The conduction band of boron monoarsenide lies 1.82 eV above its valence band.

BaCr2As2 has a band gap of 0 eV. It is a metal.

Take the band gap of In0.821Ga0.179As to be around 0.54 eV.

As4U3 is a metal (E_g = 0 eV).

AsSBr's band gap is around 2.5 eV.

The accepted value for the band gap of arsenic trisulfide (As2S3) is about 2.5 eV.

The valence and conduction bands of zinc germanium diarsenide (ZnGeAs2) are separated by 1.15 eV.

Gallium monoarsenide (GaAs) is a semiconductor with a band gap of approximately 1.42 eV.

The valence and conduction bands of Ga0.917In0.083As0.079Sb0.921 are separated by approximately 0.62 eV.

Germanium arsenide is a semiconductor with a band gap of around 0.8 eV.